Ce₃I(SiS₄)₂
Band gap: 2.92 eV

Tl₄CdI₆
Band gap: 2.8 eV

Cs₂NaYI₆
Band gap: 3.65 eV

Pb3.0SBr1.2I2.8
Band gap: 2.26 eV

AgIO₄
Band gap: 1.69 eV

LuI₃
Band gap: 4.2 eV

LiI
Band gap: 6.1 eV

La₃Ge₂S₈I
Band gap: 3.1 eV

Li₆PS₅I
Band gap: 3.91 eV

Ge₃₈Sb₈I₈
Band gap: 1.16 eV